Ca3B6Rh8 is a metallic conductor, and has no gap. LaRhSn is a metal (Eg = 0 eV). Zr4Rh2O is a metal (Eg = 0 eV). RhW has a gap of 0 eV. It is a metal. CeRhIn5 has a gap of 0 eV. It is a metal. AsRh has no gap: it is a metal.